Another example is TlGaSe2, with a gap of 1.93 eV.

Hg0.316Cd0.684Se is a semiconductor with a gap of about 1.03 eV.

The conduction band of Tl2CdGeSe4 lies 1.71 eV above its valence band.

The gap in Gd1.05Sc0.95Se3 amounts to 1.2 eV.

For IrSe2, the gap is 1.0 eV.

What is the gap of ScV0.6P0.4O4? It is 3.2 eV.